Band-gap energy
- Al0.9In1.1Se3: 2.3 eV
- Ag2BaGeSe4: 1.57 eV
- Ba3Sn0.87Bi2.13Se8: 0.79 eV
- Cu7GeSe5I: 1.37 eV